Ge0.946Sn0.054
Bandgap: 0.61 eV

Ti₆Sn₅
Bandgap: 0 eV